GdCrO₃
Forbidden gap: 3.21 eV

Cr₂B₅
Forbidden gap: 0 eV